| Compound | E_g (eV) |
|---|---|
| SmPt3Si | 0 |
| samarium ferrite (SmFeO3) | 2.06 |
| Sm(FeGe)2 | 0 |
| K3Sm(AsS4)2 | 2.2 |